The valence and conduction bands of CeFe4P12 are separated by 0.13 eV. KFe2As2 is metallic, so its band gap is 0 eV. For LaSeF (P4/nmm), the band gap is about 2.2 eV. The conduction band of cerium fluorosulfide (CeSF) lies about 2.08 eV above its valence band. Rubidium calcium trifluoride (RbCaF3) has a band gap of about 10.9 eV. U3F12(H2O) is known to have a band gap of 3.8 eV.